Table 1. Bandgap of some solids
Material	$E_g$ (eV)
In2FeS3.6Se0.4	1.33
GaInO3	3.3